Eu(MgBi)2
Bandgap: 0.3 eV

CuBiS2
Bandgap: 1.65 eV

Bi2ClIO2
Bandgap: 1.86 eV

Bi1.5Sb0.5YO4Cl
Bandgap: 2.1 eV

Bi2O2(OH)(NO3)
Bandgap: 3.24 eV

Bi2Te1.6S1.4
Bandgap: 0.2 eV

Bi2InNbO7
Bandgap: 2.7 eV

Bi2OS2
Bandgap: 0.99 eV

Bi4B2O9
Bandgap: 3.02 eV

Bi2Te3
Bandgap: 0.15 eV